Consider PbBi0.4Sb1.6Te4, which has a bandgap of approximately 0.16 eV. Na3BiO4 is a semiconductor whose bandgap is about 2.61 eV. For CaPd2Bi2, the bandgap is zero. Hg3Bi2S2Cl8 is a wide-gap material. Its bandgap is about 3.26 eV. Bi2ZnOB2O6 is characterized by a bandgap of 3.03 eV. CuBiSCl2 is a semiconductor. Its bandgap is 1.44 eV.